Some typical values of the gap are 0.1 eV for CsBi4Te6, 1.2 eV for CsHfCuSe3, 3.5 eV for CsTi0.5W1.5O6 and 2.45 eV for Cs3Bi0.8Sb1.2Br9.